K is a metal ($E_g$ = 0 eV).

It takes about 2.3 eV to lift an electron across the energy gap of K4Ce2Ta10O30.

The energy gap is 3.6 eV in KTa0.5Nb0.5O3, against 1.71 eV in K2ZnSn2Se6.

What is the energy gap of K4GeP4S12? It is 3.0 eV.

KSrPS4 has a wider energy gap (3.92 eV) than K2Cu2GeS4 (2.3 eV).

Take the energy gap of KCeSiS4 to be around 2.68 eV.

Consider KEuPSe4, which has an energy gap of about 1.88 eV.

Consider Na2KSb, which has an energy gap of about 1.0 eV.